The accepted value for the band gap of Na₃C₃N₃O₃ is around 5.06 eV. Trisilver arsenate (Ag₃AsO₄) is characterized by a band gap of around 1.55 eV.